Gap
- Ge₃₀P₁₆Te₈: 0.62 eV
- K₂Cd₂Te₃: 1.93 eV
- BiPdTe: 0 eV
- Bi₂Te₂Se: 0.3 eV
- CdMoTeO₆: 3.59 eV
- TlFeTe₂: 0.42 eV